LaPb3
Band gap: 0 eV

AgPbSbS3
Band gap: 1.5 eV

Sr1.31Pb0.69GeSe4
Band gap: 1.65 eV

PbFe0.5Nb0.5O3
Band gap: 2.67 eV

PbTa2V2O11
Band gap: 2.24 eV

PbTe0.45Se0.35S0.2
Band gap: 0.34 eV

CsPbPSe4
Band gap: 2.08 eV

CsPb2Cl0.93Br4.07
Band gap: 3.88 eV

Pb5Sb4S11
Band gap: 1.32 eV

PbGeS3
Band gap: 2.57 eV